The band gap is 3.44 eV for Ca0.98Mg0.02TiO3, 3.4 eV for CaLa2Ti3O10, 3.34 eV for Pb2TiOF(SeO3)2Cl, 0 eV for PtTi3, 0 eV for Ti3Co and 0.25 eV for tetratitanium heptaoxide.